Laboratory data

formula, source, thermal conductivity [W/(m K)]
"Cu3NbS3.9Se0.1 (P-43m, 323 K)", experimental, 3.91